Measured properties

According to lab measurements, Ba(InP)2 (P21/m, 90 K) has a unit cell of a = 9.97 Å, b = 4.18 Å, c = 12.98 Å. In the laboratory, CaFe2Ge2 (I4/mmm, powder, 298 K) shows a unit cell of a = 3.99 Å, c = 10.71 Å. According to lab measurements, H12C5NClO (P21/c, 100 K) has a unit cell of 8.6 Å³ per atom. According to lab measurements, ScRh3 (Pm-3m) has a unit cell of a = 3.91 Å, 14.9 Å³ per atom. In the laboratory, C10H4F2 (P21/c, 180 K) shows a unit cell of a = 3.85 Å, b = 5.91 Å, c = 16.22 Å. According to lab measurements, Rb5Sb4 (C2/m, 250 K) has a unit cell of a = 12.78 Å, b = 5.75 Å, c = 11.63 Å. In the laboratory, Te3Cl2 (P21/c) shows a unit cell of a = 7.04 Å. In the laboratory, PuTeSO7 (P21/c, 100 K) shows a unit cell of 13.2 Å³ per atom. According to lab measurements, LuMnO3 (P63cm, 295 K) has a unit cell of a = 6.04 Å. According to lab measurements, MnGeN2 (Pna21, powder, 293 K) has a unit cell of a = 5.5 Å, b = 6.66 Å, c = 5.25 Å. In the laboratory, BaEr2Te4 (Pnma) shows a unit cell of a = 13.6 Å, b = 4.42 Å, c = 16.05 Å, 34.4 Å³ per atom. In the laboratory, Yb11Ge10 (I4/mmm) shows a unit cell of a = 10.73 Å, c = 16.47 Å, 22.6 Å³ per atom.